The forbidden gap is 0 eV for BiPdTe, 0 eV for Pd2Si, 0 eV for Y3Pd and 0 eV for Pd5P2.